Measured properties

Measurements on MoO3 (Pnma, 298.15 K) yield a standard entropy of 77.72 J/(mol K). By experiment, one obtains for SrSiO3 (C2/c, 298.15 K) a standard entropy of 96.7 J/(mol K). Measurements on Be3N2 (Ia-3, powder, 298.15 K) yield a standard entropy of 34.4 J/(mol K). By experiment, one obtains for Hg2I2 (I4/mmm, 298 K) a standard entropy of 241.5 J/(mol K). By experiment, one obtains for Nd2O3 (P-3m1, 298 K) a standard entropy of 158.6 J/(mol K). Measurements on ZnWO4 (P2/c, 298.15 K) yield a standard entropy of 119.3 J/(mol K). Measurements on NaNH2 (Fddd, 298.15 K) yield a standard entropy of 76.92 J/(mol K). Measurements on Th (Fm-3m, 298.15 K) yield a standard entropy of 51.8 J/(mol K). Measurements on CdS (P63mc, 298.15 K) yield a standard entropy of 72.2 J/(mol K). By experiment, one obtains for Bi2Se3 (R-3m, 298 K) a standard entropy of 240 J/(mol K). By experiment, one obtains for ReO3 (Pm-3m, 298 K) a standard entropy of 69.24 J/(mol K). Measurements on AuSe (C2/m, powder, 298.15 K) yield a standard entropy of 80.76 J/(mol K). Measurements on Sr2SiO4 (P21/c, 298.15 K) yield a standard entropy of 153.1 J/(mol K). Measurements on C9H6CrO3 (P21/m, 298.15 K) yield a standard entropy of 267.3 J/(mol K). Measurements on Li7Sn3 (P21/m, powder, 298 K) yield a standard entropy of 298.4 J/(mol K). By experiment, one obtains for C (Fd-3m, 298.15 K) a standard entropy of 2.38 J/(mol K). By experiment, one obtains for LaF3 (P-3c1, 298.15 K) a standard entropy of 107 J/(mol K). By experiment, one obtains for MgAl2O4 (Fd-3m, powder, spinel, 298 K) a standard entropy of 80.57 J/(mol K). Measurements on K2CrO4 (Pnma, 298.15 K) yield a standard entropy of 200 J/(mol K). By experiment, one obtains for Bi2O2Se (I4/mmm, give or take 2.5, at 298 K, from decomposition pressures) a standard entropy of 180 J/(mol K). Measurements on BiSCl (Pnma, give or take 3.5, at 298 K, from decomposition pressures) yield a standard entropy of 127 J/(mol K).